Reported measurements

Experiment gives AgBr (Fm-3m, drift, 295 K) an electron mobility of 70 cm²/(V s).
Experiment gives BN (F-43m, Hall, 295 K) an electron mobility of 825 cm²/(V s).
Experiment gives FeCuS2 (I-42d, polycrystal, 98% dense, 1.4e+19 carriers per cm³, Hall, 295 K) an electron mobility of 16 cm²/(V s).
Experiments find that Pb0.995Nb0.005Se (Fm-3m, 5.4e+18 carriers per cm³, Hall, 295 K) has an electron mobility of 968 cm²/(V s).